Thallium monosulfide (TlS) and TlS₂ have energy gaps of 0.9 and 1.4 eV, respectively.

How wide is the energy gap in KBiS₂ (alloy)? It's 1.23 eV.

Another example is lutetium(III) sulfide, with an energy gap of approximately 3.18 eV.

The energy gap of RuS1.90 is around 1.25 eV.

Digallium trisulfide (Ga₂S₃)'s energy gap is approximately 2.84 eV.